The energy gap of SmFe4P12 is 0 eV, as it is metallic. Iron digermanide is a metal, with no energy gap. Another example is Na3Sn2ClF6, with an energy gap of 3.88 eV. Nb3O7F has a 3.39 eV energy gap. What is the energy gap of K2SbF2Cl3? It is 4.01 eV. Eg(Sr2TiO3F2) = 3.36 eV.